{"formula": "CaMg(CO3)2 (R-3)", "source": "measured", "elastic constant C15 [GPa]": 10}